The band gap is 0.16 eV for Pb0.94Sn0.06Se0.94Te0.06, 0.46 eV for PbGd2Te4, 0 eV for tantalum tetratelluride, 0 eV for Ti2Te2P, 0.6 eV for Cr2Ge2Te6, 0 eV for KCu4S2Te, 2.2 eV for cesium hexabromotellurate(IV) (Cs2TeBr6), 0.7 eV for RhTeCl, 1.5 eV for lithium indium ditelluride and 0.36 eV for Bi1.1Sb0.9Te2S.